Take the bandgap of lithium ruthenate to be 0.11 eV. How wide is the bandgap in KAl0.33Te1.67O6? It's approximately 2.05 eV.